The band gap of Bi2Pb is 0 eV, as it is metallic. BiPdSe is a metal, with no band gap. Mg3Sb1.1Bi0.9 is known to have a band gap of approximately 0.24 eV. The band gap of GeBi4Te7 is 0.21 eV. PbBi2O6's band gap is 1.92 eV. With a band gap of 0.89 eV, Sr3BiN is a semiconductor. Na3BiO4 is a semiconductor. Its band gap is around 2.61 eV. Take the band gap of Sr3.00N0.97O0.050Bi1.060 to be approximately 0.89 eV. The band gap is 2.79 eV in LaBi2ClO4, against 1.1 eV in Ca6Sb0.94Bi1.06N2.